La₃In is metallic, so its band gap is 0 eV. LaYbS₃'s band gap is 1.6 eV.